Going from Ti0.95Zr0.05O2 to BaTi2O5, the band gap rises from 2.81 eV to 3.4 eV.